| Compound | Band gap (eV) |
|---|---|
| BaCu13 | 0 |
| Cu2ZnGeS4 (orthorhombic) | 2.1 |
| Cu2BaSnS4 | 1.95 |
| CuNbN2 | 1.3 |